Gap
- Cs₂Au₂I₆: 1.31 eV
- gold monoselenide (AuSe): 0.6 eV
- Cs₂Au₂Br₆: 1.6 eV
- iron tetraboride: 0 eV
- LaPd₂B₂C: 0 eV
- manganese monoboride (MnB): 0 eV
- boron monoarsenide: 1.82 eV
- molybdenum nickel boride: 0 eV
- CeBRh₃: 0 eV
- B₄LuRu₄: 0 eV